What is the bandgap of YRh₃B? It has none, as it is a metal. The bandgap of Rh₁₇S₁₅ is 0 eV, as it is metallic. LiRh is a metal, with no bandgap. CuRhO₂ possesses a bandgap of 1.9 eV. For Ce₅Rh₄, the bandgap is zero. Rh₃La₇ is a metal (E_g = 0 eV). BiRhO₃ has a bandgap of around 1.3 eV. For PrB₂Rh₂C, the bandgap is zero. Ca₃B₆Rh₈ is metallic, so its bandgap is 0 eV. For RhAsS, E_g = 1.2 eV.